MnU₆ is a metallic conductor, and has no band gap. UMn₂Ge₂ has no band gap: it is a metal.